| compound | value [elementary charges], measured |
|---|---|
| RuO2 (P42/mnm, nanostructure): Average oxidation state (positive) of Re substituting for 6% of the Ru in rutile RuO2, from Re L3-edge XANES of as-made nanoparticles; the Ru it replaces is nominally +4 | 6.38 |